Some typical values of the gap are 2.35 eV for BiSbYO₄Cl, 1.7 eV for antimony(III) sulfide, 0.26 eV for TmNiSb, 0.35 eV for BaGa₂Sb₂, 0.64 eV for Ga0.938In0.062As0.059Sb0.941 and 4.7 eV for Ca₂GdSbO₆.